Ferrous orthotitanate (E_g = 2.12 eV) is a semiconductor. For LaFe0.5Mo0.5O3, the band gap is 2.03 eV. How wide is the band gap in samarium orthoferrite (SmFeO₃)? It's 2.06 eV. LuFeO₃ exhibits a band gap of 2.06 eV.